GePb₄Se₅ and CsPbBr1.2Cl1.8 have band gaps of 0.35 and 2.65 eV, respectively.

Consider Pb₂WO₅ (C2/m), which has a band gap of 3.9 eV.

It takes around 2.67 eV to lift an electron across the band gap of PbFe0.5Nb0.5O3.

The valence and conduction bands of PbBi₂Se₄ are separated by about 0.32 eV.

Pb2.8SBr1.8I1.9 exhibits a band gap of about 2.29 eV.

The band gap is 0.55 eV in PbFe₂Te₄, against 0.29 eV in Pb₇Bi₄Se₁₃.

PbS is a narrow-gap material with a band gap of 0.41 eV.

PbTe is a narrow-gap material with a band gap of about 0.31 eV.